K₃Sb (α)
Band gap: 1.1 eV

Ti0.95Sb0.05O2
Band gap: 3.1 eV

Sb₅O₇I
Band gap: 3.3 eV

IrAsSb
Band gap: 0.4 eV

RuSb₂
Band gap: 0.3 eV

TlSbP₂S₆
Band gap: 2.34 eV

Sr₂InSbO₆
Band gap: 4.2 eV

MnSb₂S₄
Band gap: 1.0 eV

PbSbO₂Br
Band gap: 2.67 eV

U₃Sb₄Rh₃
Band gap: 0 eV